Reported measurements

composition, source, melting point [K]
In2S3 (P-3m1), measured, 1360
GdFeO3 (Pnma), measured, 2070
K3Sb (P63/mmc), measured, 1080
C13H12N2O2 (C2/m), measured, 474
"TcAgO4 (I41/a, powder)", measured, 750
"MoB (Cmcm, polycrystal)", measured, 2870
CsSnI3 (Pm-3m), measured, 725
BaSiO3 (P212121), measured, 1880
TlNO3 (Pm-3m), measured, 479
"PuNi5 (P6/mmm, polycrystal)", measured, 1570
CH5NO2 (Pc), measured, 393
MnAs (P63/mmc), measured, 1210
Li2TiO3 (Fm-3m), measured, 1820
Ir (Fm-3m), measured, 2720
C7H11NO4 (P21), measured, 423
"Pd3Bi2S2 (I213, powder)", measured, 949